Task: give the experimental result for NbCr2 (Fd-3m, polycrystal).
Answer: unit cell a = 6.99 Å

Q: What unit cell has been measured for U3Sb4Rh3 (I-43d)?
A: a = 9.5 Å.

Task: give the experimental result for LaErS3 (Pnma, 193 K).
Answer: unit cell a = 16.51 Å, b = 4 Å, c = 21.26 Å, 23.4 Å³ per atom

Q: What unit cell has been measured for C14H12F12I2N2 (P-1, 90 K)?
A: a = 5.24 Å, b = 9.74 Å, c = 10.39 Å.

Task: give the experimental result for SiP2O7 (P63, powder).
Answer: unit cell a = 4.72 Å, c = 11.92 Å

Task: give the experimental result for C5H6IN3O2 (P212121, 173 K).
Answer: unit cell a = 6.7 Å, b = 9.24 Å, c = 13.48 Å

Q: What unit cell has been measured for U(SiIr)2 (P4/nmm, 295 K)?
A: a = 4.08 Å, c = 9.82 Å.

Q: What unit cell has been measured for SrBiAu (P63/mmc)?
A: a = 4.79 Å, c = 8.68 Å, 28.8 Å³ per atom.